[measured] AlPO4 (P3121): elastic constant C14 = -13 GPa
[measured] SiO2 (P3121): elastic constant C14 = -18 GPa